The band gap in Cs2ZnGe3Se8 amounts to approximately 2.31 eV.

For YbZnSn, the band gap is zero.

What is the band gap of zinc monoantimonide? It is 0.56 eV.

Cd0.877Zn0.123Te's band gap is 1.58 eV.

The band gap of ZrZn2 is 0 eV, as it is metallic.

Zn2PN3 is known to have a band gap of 3.7 eV.

It takes 0.4 eV to lift an electron across the band gap of zinc tin antimonide (ZnSnSb2).

What is the band gap of Zn2BHO4? It is 5.33 eV.

The band gap is 3.04 eV in CZSiS, against 1.8 eV in ZnCe6Si2S14.